Li3GaP2 ($E_g$ = 2.18 eV) is a semiconductor.

For LaFe4P12, the forbidden gap is zero.

NaB3P2S10 is a wide-gap material with a forbidden gap of approximately 3.42 eV.

The valence and conduction bands of Ni3(PO4)2 are separated by around 4.74 eV.

ScV0.3P0.7O4 has a 3.94 eV forbidden gap.

For LaOs4P12, the forbidden gap is zero.

TiOsP has a forbidden gap of 0 eV. It is a metal.

The forbidden gap is 2.03 eV in GaP0.5As0.5, against 1.46 eV in Co(SiP)3.

Sb2Os is a narrow-gap material with a forbidden gap of approximately 0.2 eV.